| Crystal | Band gap (eV) |
|---|---|
| La5Cu6.33O4S7 | 2.0 |
| KHfCuS3 | 1.7 |
| MnCu2GeSe4 | 1.48 |
| Nb8Cu2O21 | 1.65 |
| CuBaSiTe3 | 1.65 |
| CuIn3Se5 | 1.21 |
| Cu2Tl2SnS4 | 1.4 |
| Cu2GeS1.2Se1.8 | 1.26 |
| CuSCN | 3.5 |
| Ba2ThCu2S5 | 1.86 |